OsZr is metallic, so its bandgap is 0 eV.

LuOs₃B₂ is a metal, with no bandgap.